For Ti0.875V0.125O2, Eg = 2.59 eV.

The band gap of Ti3Se4 is 0 eV, as it is metallic.